Ba2Cd2Cu2S5 is a semiconductor. Its band gap is approximately 2.21 eV.

LiCdP is a semiconductor. Its band gap is approximately 1.3 eV.

Cd3Mg has a band gap of 0 eV. It is a metal.

Another example is CdI2, with a band gap of around 3.5 eV.

CsCdTbSe3 is known to have a band gap of around 2.67 eV.

CdSnO3 has a band gap of 3.0 eV.

$E_g$(Cs2CdGe3Se8) = 2.49 eV.

CdS (wurtzite) is known to have a band gap of about 2.42 eV.

Cd2GeO4 is characterized by a band gap of around 3.15 eV.

For Cd2P2Se6, $E_g$ = 2.28 eV.